BaY2NiO5 has a band gap of approximately 2.3 eV.

BaBi2Nb2O9 is a wide-gap material. Its band gap is around 3.3 eV.

BaGe7P12 is a semiconductor whose band gap is 1.6 eV.

The band gap of BaHg is 0 eV, as it is metallic.

The band gap in BaMnSnS4 amounts to 1.9 eV.

BaSe3 exhibits a band gap of about 1.6 eV.

$E_g$(BaPrCuS3) = 2.1 eV.

For BaHfN2, $E_g$ = 2.17 eV.

Another example is YBa2Cu3O6, with a band gap of 1.7 eV.

CsBa2Nb3O10 is a wide-gap material whose band gap is around 3.25 eV.